Values from experiment

According to lab measurements, CuAlS2 (I-42d) has a band gap of 3.35 eV.

According to lab measurements, RbCdCO3F (P-6c2, powder, UV-vis diffuse reflectance, 295 K) has a band gap of 5.05 eV.

In the laboratory, MoSe2 (P63/mmc, few layer, 2 layers, double layer, scanning tunnelling spectroscopy, 77 K) shows a band gap of 1.58 eV.

According to lab measurements, Cd3As1.32P0.68 (P42/nmc, tetragonal P42/nmc, ARPES) has a band gap of 0.23 eV.